Laboratory data

- Y2O3 (Ia-3, powder): Linear compressibility of the lattice constant of bulk cubic Y2O3 under hydrostatic pressure (not biaxial strain), -(1/a)(da/dP) at ambient pressure, from data up to 12 GPa; positive means the lattice shrinks with pressure; uncertainty 0.5 in the same unit: value (lab-measured) 2.3 10^-3 per GPa
- Y2O3 (Ia-3, nanostructure): Linear compressibility of the cubic Y2O3 lattice constant under hydrostatic pressure (not biaxial strain), -(1/a)(da/dP) at ambient pressure, from data up to 12 GPa at room temperature; positive means the lattice shrinks with pressure; uncertainty 0.5 in the same unit: value (lab-measured) 2.5 10^-3 per GPa